K2Pb3C3O9F2
Band gap: 4.32 eV

KTa0.5Nb0.5O3
Band gap: 3.6 eV

KEuGeS4
Band gap: 1.71 eV

KVO3
Band gap: 3.1 eV